Measured properties

VO2 (P42/mnm, film): Largest rise (approximate; positive = higher than undoped) of the monoclinic-to-rutile insulator-metal transition temperature on heating caused by Si doping, from 67.8 degC in the undoped film to 72.3 degC; above about 1.2 at.% Si the film amorphizes and the transition is lost. The source writes the films as V1-xSixO2, with Si in place of V, not of O by measurement -> value 4.5 degC